composition, source, value [kA/m]
"Mn3Ga (I4/mmm, film): Magnetization of tetragonal Mn2Ga films, in which one Mn per Mn3Ga formula unit is lost from both the 2b and 4d sites; larger than the 110 to 220 kA/m of Mn3Ga films at room temperature", measured, 480
"MnGaCo2 (Fm-3m, film, 80 nm, 300 K): Room-temperature (300 K) saturation magnetisation of an 80 nm Co2MnGa(001) film on MgO, the thickest and most bulk-like of a 10-80 nm series", measured, 760
"MnGaCo2 (Fm-3m, film, 40 nm, 300 K): Room-temperature (300 K) saturation magnetisation of a 40 nm Co2MnGa(001) film on MgO, similar to the 760 kA/m of an 80 nm film", measured, 752